Ba2Cd2Cu2S5 has a band gap of approximately 2.21 eV. The conduction band of Cd3P2 lies 0.55 eV above its valence band. ZnCd4Te5 (E_g = 1.64 eV) is a semiconductor. CdF2 exhibits a band gap of approximately 8.0 eV. Cs2CdGe3S8 exhibits a band gap of 3.38 eV. CeCd3P3 has a 0.75 eV band gap. Cd4GeS6 is a semiconductor with a band gap of about 2.52 eV. The band gap of Ca5MnPb3 is 0 eV, as it is metallic. The accepted value for the band gap of CaAlSiN3 is around 4.91 eV. What is the band gap of CaSnN2? It is approximately 2.3 eV.